Lu2EuSe4
Forbidden gap: 1.7 eV

lutetium orthovanadate
Forbidden gap: 3.8 eV

lutetium pyrosilicate (Lu2Si2O7)
Forbidden gap: 7.15 eV

lutetium orthosilicate
Forbidden gap: 6.6 eV